{"formula": "TiAl2 (I41/amd, polycrystal): Solid solubility limit of Si in TiAl2 in equilibrium with Ti5Si3, as a share of all atoms (approximate; the same from 800 to 1100 °C)", "source": "measured", "value [at%]": 0.3}